{"formula": "MnGe (P213, ceramic, cubic B20 (FeSi type)): high-moment to low-moment transition", "source": "measured", "value [GPa]": 6}
{"formula": "NaCl (Fm-3m): Pressure scale a of the Simon equation (Tm/T0)^4.5 = (P - P0)/a + 1 fitted to the measured melting curve of NaCl from ambient pressure to about 20 GPa, with T0 = 1073.6 K at ambient pressure P0; the melting point rises with pressure", "source": "measured", "value [GPa]": 0.6}
{"formula": "CuSbS2 (Pnma, powder): Approximate pressure at which orthorhombic Pnma CuSbS2 begins, on compression, a reversible transformation to a structure assigned as triclinic P1 (complete at 13 GPa)", "source": "measured", "value [GPa]": 8}
{"formula": "Ga2O3 (C2/m, nanostructure): Pressure at which corundum (R-3c) Ga2O3 is first seen on compressing 14 nm monoclinic (C2/m) crystals at room temperature. The onset lies between 13.6 and 16.4 GPa and the sluggish, irreversible change ends at 39.2 GPa; not an equilibrium pressure", "source": "measured", "value [GPa]": 16.4}
{"formula": "MgTe (P63mc, powder): Upper end of the pressure range (1 to 3.5 GPa) in which wurtzite MgTe transforms to the NiAs-type structure on compression", "source": "measured", "value [GPa]": 3.5}
{"formula": "FeSe (Cmme, powder, 16 K): Zero-pressure bulk modulus of the orthorhombic phase at 16 K, from a third-order Birch-Murnaghan fit of volume against pressure up to 7.5 GPa (K0' = 6.7)", "source": "measured", "value [GPa]": 30.7}
{"formula": "CaTiSiO5 (P21/c, powder, titanite P21/a to A2/a, 300 K): P21/a to A2/a transition", "source": "measured", "value [GPa]": 3.6}
{"formula": "LiH2N (I-4, powder): Pressure near which diffraction peaks of an intermediate phase appear on compressing tetragonal (I-4) alpha-LiNH2, alongside those of the alpha and high-pressure beta phases (approximate)", "source": "measured", "value [GPa]": 12}
{"formula": "Ag2S (P21/c, high-pressure phase III or IV): semiconductor to metal transition (gap closure)", "source": "measured", "value [GPa]": 22}
{"formula": "Nb3Sn (Pm-3n, 10 K): Hydrostatic pressure at which metrically cubic Nb3Sn0.92 turns tetragonal (P4_2/mmc, c slightly larger than a) on compression at 10 K; first-order displacive transition with no resolvable volume jump", "source": "measured", "value [GPa]": 3}
{"formula": "KBe2BO3F2 (R32, powder, 295 K): Zero-pressure bulk modulus of the R-3c polymorph of KBe2BO3F2, from a second-order Birch-Murnaghan fit up to about 10 GPa at room temperature; the R32 phase measured in the same work has 32(1) GPa, the same within error", "source": "measured", "value [GPa]": 31}
{"formula": "Mn3(SiTe3)2 (P-31c): Approximate pressure at which the transport activation gap of Mn3Si2Te6 (Arrhenius fit of in-plane resistivity), which shrinks with rising pressure, closes and the crystal turns metallic; a structural transition occurs at the same pressure", "source": "measured", "value [GPa]": 14}